Hg4BiS2Cl5 possesses a band gap of 2.52 eV.

$E_g$(BaFMgBi) = 0.9 eV.

For BiNa, the band gap is zero.

Another example is bismuth(III) iodide (BiI3), with a band gap of 1.7 eV.

Ca5Bi2(NH)2 has a 0.94 eV band gap.

Another example is bismuth telluride bromide (BiTeBr), with a band gap of around 0.62 eV.

C8H22N2OBi2I8 has a band gap of approximately 1.91 eV.

Bi2Te2S is a narrow-gap material. Its band gap is around 0.22 eV.

RuBi3 is metallic, so its band gap is 0 eV.

The conduction band of bismuth telluride chloride lies approximately 0.7 eV above its valence band.